CuTe₂Cl is characterized by a band gap of 1.2 eV. CuBr is a semiconductor whose band gap is 2.99 eV. For Cu₃Cd₂In₃S₈, E_g = 1.43 eV. How wide is the band gap in Gd₂CuO₄? It's 1.41 eV.